ReSeS has a bandgap of 1.39 eV. The bandgap of Re6Se8Cl2 is about 1.58 eV. The bandgap of Re24Ti5 is 0 eV, as it is metallic. MoRe is metallic, so its bandgap is 0 eV. For ReSi1.75, the bandgap is 0.15 eV. What is the bandgap of W3Re? It has none, as it is a metal.